Li₂PtO₃
Energy gap: 2.3 eV

PtZr
Energy gap: 0 eV

CaPtSi₃
Energy gap: 0 eV

NpPt₃
Energy gap: 0 eV